Experimental results

According to lab measurements, GdCoAsO (P4/nmm, powder, 295 K) has a unit cell of a = 3.937 Å, c = 8.204 Å.

In the laboratory, Ni1.55Mg0.45GeO4 (Fd-3m) shows a unit cell of a = 8.221 Å.

In the laboratory, Ca0.694La0.306Fe0.702Pd0.298As2 (I4/mmm, tetragonal 112-type with As square sheets, 120 K) shows a unit cell of a = 3.993 Å, c = 20.415 Å.

According to lab measurements, Pb0.997Nd0.002Mo0.997W0.003O4 (I41/a, doped, scheelite, 293 K) has a unit cell of a = 5.438 Å, c = 12.111 Å.